Laboratory data

compound & method & shear modulus [GPa] \\
\hline
Ca(HO)2 (P-3m1) & experiment & 21 \\
Ti3GeC2 (P63/mmc, 300 K) & experiment & 142 \\
BaLiF3 (Pm-3m) & experiment & 46 \\
Mg3Bi2 (P-3m1) & experiment & 13 \\
Sm2Zr2O7 (Fd-3m, powder) & experiment & 90 \\
GaAs (F-43m) & experiment & 47 \\
YB2C2 (P4/mbm, polycrystal) & experiment & 87 \\
Ho (P63/mmc) & experiment & 26 \\